Table 3. Band gap of some solids
Material	Eg (eV)
ZnCaOS	3.7
Pb3Sb8S15	1.6
Tl3NbS4	2.58
NaAsS2	2.23
KBiP2S6	2.3
La4FeSb2S10	1.0
LiBa2InS4	3.05
BaPS3	4.3
CuGa3S5	2.4
Rb2Au2Cd2S4	2.81